What is the forbidden gap of ScV6Sn6? It has none, as it is a metal.

For Sr3Sc2Cu2S2O5, $E_g$ = 3.14 eV.

ScTlS2 has a forbidden gap of around 1.51 eV.

ScAs has a forbidden gap of 0 eV. It is a metal.

What is the forbidden gap of ScP? It is 1.1 eV.

Sc2Se3 is a semiconductor whose forbidden gap is about 2.13 eV.